Sr2Sb2S3O2
Bandgap: 2.44 eV

La3WO6Cl3
Bandgap: 3.84 eV

Ag2BiO3
Bandgap: 1.25 eV

Sr2Ti0.6Mn0.4O4
Bandgap: 1.8 eV

ScV0.6P0.4O4
Bandgap: 3.2 eV

KTiNbO5
Bandgap: 3.6 eV

CrNbO4
Bandgap: 2.39 eV

KBiFe2O5
Bandgap: 1.6 eV

CuNb3O8
Bandgap: 1.3 eV

Sr2SnO4
Bandgap: 4.6 eV